Reported measurements

composition	electron mass (measured) [m_e]
Te (P3121, in the basal plane)	0.104
Al2Fe2.7Co0.3Si3 (P-1, 98% dense, 300 K)	1.5
InN (P63mc, film, wurtzite, 300 K)	0.07
Bi2TeO2 (I4/mmm, nanostructure, in the basal plane)	0.1
HgCr2Se4 (Fd-3m, 20 K)	0.15